Measurements on NaNiF3 (Pnma) yield a Néel temperature of 156 K.
Measurements on GdNiSi2 (Cmcm, of the Gd moments, by magnetic measurements, on a polycrystal, for Gd) yield a Néel temperature of 18 K.
By experiment, one obtains for Gd2S3 (Pnma) a Néel temperature of 9.9 K.
Measurements on Eu11Zn6As12 (C2/m, by magnetic susceptibility, on a single crystal) yield a Néel temperature of 22 K.
By experiment, one obtains for Ca2CoSi2O7 (P-421m) a Néel temperature of 6 K.
By experiment, one obtains for UGePt (Imm2, roughly) a Néel temperature of 51 K.
By experiment, one obtains for DyCo2Ge2 (I4/mmm, give or take 0.7, of the Dy moments, from heat capacity, resistivity and magnetisation, on a single crystal, for Dy) a Néel temperature of 16 K.
By experiment, one obtains for Cr3Se4 (C2/m) a Néel temperature of 82 K.
By experiment, one obtains for Sr2InOsO6 (P21/c) a Néel temperature of 26 K.
By experiment, one obtains for Ce2Ge5Rh3 (Ibam, by magnetic susceptibility, on a polycrystal) a Néel temperature of 5.5 K.
By experiment, one obtains for Co4Gd3Sn13 (Pm-3n, of the Gd moments, by susceptibility and heat capacity, on a single crystal, for Gd) a Néel temperature of 14.5 K.
Measurements on NaFeF3 (Cmcm) yield a Néel temperature of 48 K.
By experiment, one obtains for C3Cr2Dy2 (C2/m, of the Dy moments, for Dy) a Néel temperature of 23 K.
By experiment, one obtains for TbGa2 (P6/mmm) a Néel temperature of 18.5 K.
Measurements on NpAs (Fm-3m, on a polycrystal) yield a Néel temperature of 175 K.
By experiment, one obtains for Mn2P2O7 (C2/m) a Néel temperature of 14 K.
Measurements on TbNi10Si2 (P4/nmm, of the Tb moments, by neutron diffraction, on a powder, for Tb) yield a Néel temperature of 4.53 K.
By experiment, one obtains for MnSO4 (Cmcm, by magnetic susceptibility, on a powder) a Néel temperature of 11.5 K.
By experiment, one obtains for FeWO4 (P2/c, roughly, by magnetic measurements, on a single crystal) a Néel temperature of 75 K.
By experiment, one obtains for Dy2S3 (Pnma, the upper of two transitions) a Néel temperature of 11.4 K.
Measurements on MnMoO4 (C2/m) yield a Néel temperature of 10.7 K.
By experiment, one obtains for DyCuAs2 (P4/nmm, roughly, by resonant x-ray scattering, on a single crystal) a Néel temperature of 7 K.
Measurements on Ga3Np (Pm-3m, roughly, giving way to ferromagnetism at 50 K, by magnetisation, resistivity and Mössbauer measurements, on a polycrystal) yield a Néel temperature of 65 K.
By experiment, one obtains for KYbSe2 (R-3m, by heat capacity and neutron diffraction, on a single crystal) a Néel temperature of 0.29 K.
By experiment, one obtains for Sr2YRuO6 (P21/c, the upper of two magnetic transitions, by SQUID magnetometry, on a single crystal) a Néel temperature of 32 K.
Measurements on C2GdNi (Amm2, roughly, of the Gd moments, by electrical resistivity, on a polycrystal, for Gd) yield a Néel temperature of 20 K.
By experiment, one obtains for LuMnSi (Pnma, by magnetisation and neutron diffraction) a Néel temperature of 255 K.
By experiment, one obtains for SrEr2O4 (Pnma, from the heat capacity, on a single crystal) a Néel temperature of 0.75 K.
By experiment, one obtains for YbCrO3 (Pnma, roughly, of the Cr moments, by magnetisation measurements, for Cr) a Néel temperature of 120 K.
By experiment, one obtains for Ba3CoNb2O9 (P-3m1, the upper of two successive transitions, by heat capacity, on a powder) a Néel temperature of 1.39 K.
Measurements on Fe2SiO4 (Fd-3m, from a heat capacity peak) yield a Néel temperature of 11.8 K.
Measurements on EuSi (Cmcm, by neutron diffraction, on a single crystal) yield a Néel temperature of 62 K.